Forbidden gap
- Yb2AlSi2: 0 eV
- YbFO (YbFeO3): 2.1 eV